Gap
- Cs₂TiBr₂I₄: 1.04 eV
- chromium triiodide: 1.2 eV
- Cs₅Cu₃Cl₆I₂: 3.74 eV
- BiOBr0.125I0.875: 1.75 eV